Ba1.724H2.447Cl
Band gap: 3.1 eV

C26H16
Band gap: 1.4 eV

La(OH)SO4
Band gap: 5.18 eV

Zn(OH)F
Band gap: 3.6 eV

C10H8
Band gap: 5.0 eV

C8H22N2OBi2I8
Band gap: 1.91 eV

MnAs3H4S6N
Band gap: 2.08 eV

H2
Band gap: 15.0 eV

NH4Zn2BO3Cl2
Band gap: 6.53 eV

Cs2HgSe2(H2O)2
Band gap: 2.4 eV